Table 5. Band gap of some solids
Material	Eg (eV)
NaInS0.5Se1.5	2.48
Na0.35K0.65AsSe2	2.01